The gap of MnF2 is around 9.0 eV. How wide is the gap in Tl2Mn2O7? It's about 1.6 eV. The gap of Mn2P is 0 eV, as it is metallic. For Cd0.95Mn0.05Te, E_g = 1.66 eV. MnP4 (C2/c)'s gap is 0.28 eV. What is the gap of TbMn2O5? It is 1.4 eV.